Experimental results

SnSe (Fm-3m, film): Approximate Ca fraction x on the Sn site in Sn1-xCaxSe films at which the structure changes, with rising x, from layered orthorhombic (below) to cubic rock salt (above) by measurement -> value 0.18 Ca fraction x of the cation sites